Ti2AlC is metallic, so its band gap is 0 eV. Take the band gap of BC2N to be about 2.0 eV. Ta4AlC3 has no band gap: it is a metal. Consider Li2CO3, which has a band gap of around 7.5 eV.